It takes 3.5 eV to lift an electron across the band gap of CsMg0.25W1.75O6. AgMg3 is a metallic conductor, and has no band gap. How wide is the band gap in MgGeO3? It's about 5.68 eV. Cs2MgSn3Se8 (Eg = 1.92 eV) is a semiconductor.